Measured properties

TlCrS2 (R3m) | measured | magnetic order ferromagnetic
Sm2Sn2O7 (Fd-3m, powder, cubic pyrochlore, 0.075 K) | measured | magnetic order antiferromagnetic
DyCrO4 (Imma, at 2 K, from the magnetic hysteresis loop, on a polycrystal) | measured | magnetic order ferromagnetic
CrGe (P213, down to 1.8 K, by magnetic susceptibility, on a single crystal) | measured | magnetic order none